NbI5
Bandgap: 1.0 eV

SnI2
Bandgap: 2.4 eV

KI
Bandgap: 6.2 eV

BiBr0.5I0.5
Bandgap: 0.1 eV

Cs2TeBr4I2
Bandgap: 1.73 eV

Cs2Au2I6
Bandgap: 1.31 eV

TlPbI3
Bandgap: 2.3 eV

CrI3
Bandgap: 1.2 eV

Cs2Sn2IBr5
Bandgap: 1.71 eV

BiOBr0.375I0.625
Bandgap: 1.76 eV